The bandgap of Li2In2SiS6 is about 3.61 eV. Consider ZnHg3S2Cl4, which has a bandgap of 2.65 eV. How wide is the bandgap in LaMg6Ga6S16? It's 3.0 eV. Cu2GeS1.2Se1.8 is a semiconductor whose bandgap is approximately 1.26 eV. Consider BaHf0.64Zr0.36S3, which has a bandgap of around 1.96 eV. For In2FeS4, E_g = 1.38 eV. The accepted value for the bandgap of Pu3S4 is about 0.5 eV. SnS0.3Se0.7 possesses a bandgap of around 0.91 eV. Take the bandgap of Li2ZnSiS4 to be approximately 3.9 eV. Ba5In4Te4S7 has a 2.13 eV bandgap.